Measured properties

- Fe (Im-3m): Tetragonal magnetostriction constant lambda100 of bcc Fe with 11.3 at.% Be, about six times that of pure Fe (positive: elongation along the magnetization): value (measured) 110 ppm
- Cr3Te4 (C2/m, powder): Relative volume change on warming from 50 to 80 K, from the low-temperature state with an antiferromagnetic component (called canted) to the ferromagnetic state; positive means the ferromagnetic state is larger; ordinary thermal expansion is not subtracted: value (measured) 3000 ppm